BaFe2Se3
Band gap: 0.25 eV

Fe5Si3
Band gap: 0 eV

FeCr2O4
Band gap: 2.5 eV

Bi2Fe4O9
Band gap: 2.1 eV